With a band gap of 3.65 eV, Lu0.5Nd0.5VO4 is a wide-gap material. For Nd4(GeS4)3, the band gap is 2.62 eV.